Table 3. Bandgap of some solids
Material	$E_g$ (eV)
Co9S8	0
FeCo	0
Co2GeO4	3.16
PtCo	0
Co	0
UCo2Zn20	0
CoTe2	0
Co(SiP)3	1.46
CoAs2	0.35
CoPS	0.4